The conduction band of samarium cuprate (Sm2CuO4) lies approximately 1.2 eV above its valence band. Cu1.10Ga1.09Ge0.91S4 has a 2.49 eV band gap. It takes approximately 1.57 eV to lift an electron across the band gap of Cu2GeS2.4Se0.6. CuPb13Sb7S24 possesses a band gap of about 1.44 eV.